How wide is the band gap in K2ZnSn2Se6? It's 1.71 eV. It takes 0.97 eV to lift an electron across the band gap of Ba3SnSb2Se8.